Consider Ba3GeS5, which has a forbidden gap of 3.0 eV.

CeCrGe3 has a forbidden gap of 0 eV. It is a metal.